Task: give the experimental result for Nb2SnC (P63/mmc, powder, in the basal plane, 298 to 1073 K).
Answer: linear thermal expansion coefficient 6.6 10⁻⁶/K

Q: What linear thermal expansion coefficient has been measured for BeAl2O4 (Pnma, along c, 298 to 963 K)?
A: 7.4 10⁻⁶/K.

Q: What linear thermal expansion coefficient has been measured for Fe2N0.91 (P6322, powder, hexagonal epsilon, along c, 295 to 573 K)?
A: 17 10⁻⁶/K.

Task: give the experimental result for Fe2N0.636C0.204 (P-31m, in the basal plane, 295 to 573 K).
Answer: linear thermal expansion coefficient 12 10⁻⁶/K

Task: give the experimental result for Mg3(PO4)2 (P21/c, powder, farringtonite, Mg3(PO4)2-I, 293 K).
Answer: linear thermal expansion coefficient 8 10⁻⁶/K

Task: give the experimental result for URuGa (P-62m, 300 K).
Answer: linear thermal expansion coefficient 11 10⁻⁶/K

Task: give the experimental result for PbMoO4 (I41/a, along c, 303 K).
Answer: linear thermal expansion coefficient 25 10⁻⁶/K

Task: give the experimental result for Nb2O5 (P2/m, powder, along b, 295 to 1273 K).
Answer: linear thermal expansion coefficient 0 10⁻⁶/K

Q: What linear thermal expansion coefficient has been measured for BP (F-43m, zinc blende, 300 K)?
A: 3.2 10⁻⁶/K.

Task: give the experimental result for Ti2AlC0.5N0.5 (P63/mmc, in the basal plane, 298 to 1073 K).
Answer: linear thermal expansion coefficient 8.4 10⁻⁶/K

Q: What linear thermal expansion coefficient has been measured for Ti3SiC2 (P63/mmc, powder, along c, 298 to 1073 K)?
A: 10 10⁻⁶/K.

Q: What linear thermal expansion coefficient has been measured for Ti0.911Nb0.089 (Cmcm, orthorhombic alpha'' martensite, 323 to 873 K)?
A: 14 10⁻⁶/K.